Experimental results

According to lab measurements, EuAl2Ge2 (P-3m1, in the basal plane, from a Curie–Weiss fit, on a single crystal) has an effective paramagnetic moment of 7.93 μB.

In the laboratory, CuErGe (P63mc) shows an effective paramagnetic moment of 9.8 μB.

According to lab measurements, EuIrAl4Si2 (P4/mmm, along c, from the magnetic susceptibility, on a single crystal) has an effective paramagnetic moment of 7.9 μB.

In the laboratory, HoB4 (P4/mbm, along c, fitted above 50 K, from the magnetic susceptibility, on a single crystal) shows an effective paramagnetic moment of 10.6 μB.

In the laboratory, InPtTm (P-62m, from the magnetic susceptibility, on a polycrystal) shows an effective paramagnetic moment of 7.65 μB.

According to lab measurements, NdMg2Cu9 (P63/mmc, a mean over directions, from the magnetic susceptibility, on a single crystal) has an effective paramagnetic moment of 3.5 μB.

In the laboratory, Ho2CoGa8 (P4/mmm, along a, with the field along a, from the magnetic susceptibility, on a single crystal) shows an effective paramagnetic moment of 10.48 μB.

According to lab measurements, PrRh2Si2 (I4/mmm, in the basal plane, fitted from 100 to 300 K, from the magnetic susceptibility, on a single crystal) has an effective paramagnetic moment of 3.48 μB.

In the laboratory, BaDy2O4 (Pnma, up to 300 K, from a Curie–Weiss fit, on a powder) shows an effective paramagnetic moment of 10.6 μB.

According to lab measurements, Gd2Ti2O7 (Fd-3m, fitted from 10 to 300 K, from a Curie–Weiss fit, on a polycrystal) has an effective paramagnetic moment of 7.7 μB.

In the laboratory, EuSnP (P4/nmm, in a field perpendicular to c, fitted above 40 K, by magnetic susceptibility, on a single crystal) shows an effective paramagnetic moment of 7.84 μB.

According to lab measurements, DyAl2 (Fd-3m, from the ac magnetic susceptibility, on a polycrystal) has an effective paramagnetic moment of 10.6 μB.

According to lab measurements, GdPt2In (P63/mmc, from the magnetic susceptibility) has an effective paramagnetic moment of 8.06 μB.

In the laboratory, NdPd3S4 (Pm-3n, from the magnetic susceptibility, on a polycrystal) shows an effective paramagnetic moment of 3.78 μB.

According to lab measurements, YbTaO4 (C2/c, fitted from 150 to 300 K, from a Curie–Weiss fit, on a powder) has an effective paramagnetic moment of 4.79 μB.

In the laboratory, YbNbO4 (C2/c, from a high-temperature Curie–Weiss fit) shows an effective paramagnetic moment of 4.59 μB.